Laboratory data

- UO3 (Fddd, 298.15 K): standard entropy (experimental) 96 J/(mol K)